Take the band gap of Li3Bi to be 0.7 eV.

LiMgVO4 exhibits a band gap of 3.43 eV.